composition, source, Knoop hardness [GPa]
"Si3N4 (P31c, (11-20) face, load 0.98 N)", measured, 34